The forbidden gap is 1.6 eV for Ga2.5As1.5Se1.5, 1.06 eV for germanium diarsenide (GeAs₂), 0 eV for uranium diarsenide (UAs₂), 0.28 eV for As0.7P0.3, 1.3 eV for OsAsS and 0 eV for SrPd₂As₂.